How wide is the energy gap in CuPS3? It's 2.2 eV. Consider CuPbAsS3, which has an energy gap of about 1.33 eV.